| Material | Eg (eV) |
|---|---|
| KFe2As2 | 0 |
| CeRu4As12 | 0.1 |
| PrZnAsO | 1.9 |
| RuAs2 | 0.8 |
| SrNi5As3 | 0 |
| SrRu2As2 | 0 |
| As2O3 | 4.0 |
| AsI3 | 2.08 |
| MnAs3H4S6N | 2.08 |
| SrCu2As2 | 0 |